Reported measurements

formula	hole mobility (lab-measured) [cm²/(V s)]
CsPbCl3 (Pnma, drift, 295 K)	20
AgSbTe2 (Fm-3m, 99.9% dense, 1.4e+20 carriers per cm³, Hall, 300 K)	16.2